The valence and conduction bands of Ag₂PbSiS₄ are separated by approximately 1.87 eV.

For Pb0.1Cd0.9I2, $E_g$ = 2.96 eV.

The energy gap of Na₆Pb₃(PS₄)₄ is about 2.7 eV.

Going from Pb₅Sb₈S₁₇ to CsPb2Cl3.57Br1.43, the energy gap rises from 1.5 eV to 4.1 eV.

What is the energy gap of PbTe0.65Se0.35? It is 0.3 eV.